With a gap of 0.9 eV, BaBiSe₃ is a semiconductor.

Cu2.95SbSe4 is a narrow-gap material with a gap of 0.29 eV.

Nb₂Se₃ is a metal (Eg = 0 eV).

What is the gap of C₄H₁₉Cs₁₉Hg₇N₄Se₁₉? It is 2.1 eV.

Manganese selenide (MnSe) is a semiconductor. Its gap is about 2.5 eV.

CsCdGdSe₃ exhibits a gap of approximately 2.6 eV.